Table 8. Band gap of some solids
Material	$E_g$ (eV)
Nb₃Rh	0
Rh₂O₃ (I)	1.4
Pb₂Rh	0
RhSc	0
Ca₃Rh₄Sn₁₃	0
Ce₇Rh₃	0
RhTeCl	0.7
Rh₅Y	0
LaRh₃Si₂	0
Rh₂P	0